| Material | E_g (eV) |
|---|---|
| CsPb2Cl0.93Br4.07 | 3.88 |
| C8H6Cl2N2 | 3.8 |